Experimental results

TbGe2Ru2 (I4/mmm) by measurement -> unit cell a = 4.222 Å, c = 9.847 Å, 17.55 Å³ per atom
BaNi2P2 (I4/mmm) by measurement -> unit cell a = 3.947 Å, c = 11.82 Å
KNa4GeAs3 (Pnma) by measurement -> unit cell a = 15.161 Å, b = 4.813 Å, c = 13.168 Å, 26.69 Å³ per atom
CdH7C3NO6 (Pna21, 100 K) by measurement -> unit cell a = 6.995 Å, b = 9.503 Å, c = 10.846 Å, 10.01 Å³ per atom
Ca3SiO5 (R3m) by measurement -> unit cell a = 7 Å, c = 25 Å, 13.10 Å³ per atom
GaH3C2NCl3 (Pnma, 173 K) by measurement -> unit cell a = 9.176 Å, b = 7.51 Å, c = 10.857 Å, 18.70 Å³ per atom
H2C3F (C2/c, 153 K) by measurement -> unit cell 10.92 Å³ per atom
C14H16MgN2O12 (P-1, 200 K) by measurement -> unit cell 9.75 Å³ per atom
BH2C2INF3 (P21/c, 173 K) by measurement -> unit cell 14.87 Å³ per atom
Mn3N2 (I4/mmm, powder, 295 K) by measurement -> unit cell c = 12.131 Å
HfP2H6O10 (P21) by measurement -> unit cell 11.38 Å³ per atom
CoRhMnSn (F-43m, powder) by measurement -> unit cell a = 6.149 Å
Cu2FeSiS4 (Pmn21, 295 K) by measurement -> unit cell a = 7.416 Å, b = 6.412 Å, c = 6.14 Å
BaGdAuSe3 (Cmcm) by measurement -> unit cell a = 4.212 Å, b = 14.036 Å, c = 10.657 Å, 26.25 Å³ per atom
RhBr3 (C2/m) by measurement -> unit cell a = 6.27 Å, b = 10.85 Å, c = 6.35 Å
NH9PbC5O2S (P21, 123 K) by measurement -> unit cell 9.93 Å³ per atom
SrSi1.9859Ga0.0141 (P4332) by measurement -> unit cell a = 6.537 Å
MnH2Cl2O (Pnma, 298 K) by measurement -> unit cell a = 9.034 Å, b = 3.688 Å, c = 11.539 Å, 16.02 Å³ per atom
Li3TaO4 (C2/c) by measurement -> unit cell 9.39 Å³ per atom
PrCuSe2 (P21/c, 153 K) by measurement -> unit cell a = 6.74 Å, b = 7.481 Å, c = 7.141 Å
BaCu2Se2 (Pnma) by measurement -> unit cell a = 9.595 Å, b = 4.208 Å, c = 10.773 Å, 21.75 Å³ per atom
Ti4Pd (Im-3m) by measurement -> unit cell a = 3.21 Å
Gd4Ti(SeO)4 (C2/m) by measurement -> unit cell b = 3.761 Å
NaMnC3N3O (P21/c, 15 K) by measurement -> unit cell 16.39 Å³ per atom
Sr0.94Mn0.81Te1.17O6 (P312, 100 K) by measurement -> unit cell a = 5.108 Å, c = 5.378 Å
Ba4In2Te2S5 (P4/mbm) by measurement -> unit cell a = 8.367 Å, c = 11.04 Å
C4H4N4O (P21/c, 293 K) by measurement -> unit cell a = 6.562 Å, b = 8.976 Å, c = 11.008 Å
C10H12Na2NiO16 (P-1, 295 K) by measurement -> unit cell 10.29 Å³ per atom
Ba3CaRu2O9 (P63/mmc) by measurement -> unit cell a = 5.9 Å, c = 14.57 Å, 14.64 Å³ per atom
Ba4GdRu3O12 (C2/m, powder) by measurement -> unit cell a = 10.191 Å, b = 5.887 Å, c = 29.197 Å
FeO (Fm-3m) by measurement -> unit cell a = 4.303 Å, 9.96 Å³ per atom
Co3.88Fe0.12Nb2O9 (P-3c1, doped, corundum-type trigonal, 300 K) by measurement -> unit cell a = 5.17 Å, c = 14.131 Å